## PrOs4Sb12 (Im-3, down to about 1 K, by magnetic susceptibility, on single crystals)
Lab-measured results
magnetic order: none

## SmGa2Pd2 (I4/mmm, by magnetic measurements, on a single crystal, at low temperature)
Lab-measured results
magnetic order: ferromagnetic

## KUO3 (Pm-3m, in a G-type pattern, at low temperature)
Lab-measured results
magnetic order: antiferromagnetic

## NpPd3 (Pm-3m, in a G-type pattern of alternating ferromagnetic (111) planes, by neutron diffraction, on a quenched sample, at low temperature)
Lab-measured results
magnetic order: antiferromagnetic

## CeTiGe (P4/nmm, down to 0.4 K, by susceptibility and specific heat)
Lab-measured results
magnetic order: none

## Tm5Ni2In4 (Pbam, of the Tm moments, at low temperature, for Tm)
Lab-measured results
magnetic order: antiferromagnetic

## Zn11Ni2 (I-43m, down to 0.35 K, from the specific heat)
Lab-measured results
magnetic order: none

## MnBi2Te4 (R-3m, rhombohedral septuple-layer)
Lab-measured results
magnetic order: antiferromagnetic